The accepted value for the band gap of Nb2SnO6 is approximately 2.3 eV. NbMg2 has no band gap: it is a metal. The band gap of niobium(IV) sulfide is 0 eV, as it is metallic. The band gap in Bi2GaNbO7 amounts to around 2.75 eV. Magnesium metaniobate (MgNb2O6) is known to have a band gap of around 4.2 eV. Diniobium pentoxide is a wide-gap material whose band gap is approximately 3.4 eV. For Nb2CS2, the band gap is zero. How wide is the band gap in calcium niobium oxynitride? It's 2.0 eV. Nb0.6Ru0.4 is a metal (Eg = 0 eV). What is the band gap of ZrNb6? It has none, as it is a metal.